Experimental results

C9H9NO3 (P-1, 100 K) was studied experimentally, and its unit cell equals 9.24 Å³ per atom.
As measured, Bi4Te3 (R-3m, rhombohedral natural superlattice of Bi2Te3 quintuple layers and Bi bilayers, hexagonal setting) is found to have a unit cell of a = 4.451 Å, c = 41.888 Å.